SnS1.88Se0.12 is a semiconductor. Its bandgap is 2.01 eV. The valence and conduction bands of RbSn2Br5 are separated by about 3.08 eV. Ba2SnS5 possesses a bandgap of 2.38 eV. CsSnBrCl2 has a bandgap of 2.42 eV. TiSnO3 is a semiconductor with a bandgap of about 1.82 eV. Take the bandgap of SnBr2 to be 3.4 eV.